Another example is SrLa4Ti4O15, with a band gap of 3.82 eV. For PrZnAsO, the band gap is 1.9 eV. What is the band gap of Pb2Nb2Se4O15? It is approximately 3.15 eV. It takes about 3.17 eV to lift an electron across the band gap of lead(II) selenite. The accepted value for the band gap of Zn4B6O12Se is around 4.42 eV. Another example is Cu2WO4, with a band gap of 1.97 eV. SBT (SrBi2Ta2O9) is characterized by a band gap of 4.0 eV. Barium metaborate has a wider band gap (6.2 eV) than cadmium oxide (0.84 eV). The valence and conduction bands of YRuO3 are separated by about 0.07 eV.